What is the band gap of Po? It has none, as it is a metal. LaPd₂Sb₂ is metallic, so its band gap is 0 eV. Another example is ErPdSb, with a band gap of around 0.28 eV. What is the band gap of TaPdTe₅? It has none, as it is a metal.